Table 5. Band gap of some solids
Material	Eg (eV)
Na2Te3Mo3O16	2.95
dimolybdenum nitride	0
molybdenum phosphide	0
ErMo6Se8	0
Ga2Mo2C	0
CdMo6S8	0